SnS1.62Se0.38 is known to have a band gap of 1.79 eV. It takes 3.32 eV to lift an electron across the band gap of Cs2SnI0.43Cl5.57.